Bi2Te2S
Band gap: 0.22 eV

bismuth monoiodide (BiI)
Band gap: 0.14 eV